| Material | Eg (eV) |
|---|---|
| CeRu₃Si₂ | 0 |
| magnesium silicon arsenide | 1.83 |
| SiBiTe₃ | 0.25 |
| Ca₆SiGeO₂ | 0.84 |